| Compound | Band gap (eV) |
|---|---|
| Tb2Al3Si2 | 0 |
| Al0.08In1.92Se3 | 1.8 |
| Al0.8Ga0.2Sb | 1.49 |
| (Al0.11Ga0.89)2O3 | 4.88 |